Cs₂MnP₂Se₆ is a semiconductor. Its energy gap is 2.19 eV. Consider Eu₂MnGe₂S₆O, which has an energy gap of about 2.34 eV.